For Ba₂CaWO₆, E_g = 3.6 eV.

For IrW₃, the band gap is zero.